When ZnH8C4Br2O2 (P21/c, 150 K) is measured, the unit cell is 12.25 Å³ per atom.
Researchers measured Sr2Mn0.5Ir0.5O3.25H0.75 (I4/mmm) and found that its unit cell is a = 3.789 Å, c = 12.806 Å.